The valence and conduction bands of FeGa2.724Al0.276 are separated by approximately 0.42 eV. YbFe₂Al₁₀ is a metallic conductor, and has no energy gap.